Experimental results

According to lab measurements, MoS2 (P63/mmc, by atomic force microscopy, on exfoliated single crystals) has an exfoliation of 30.1 meV/Å².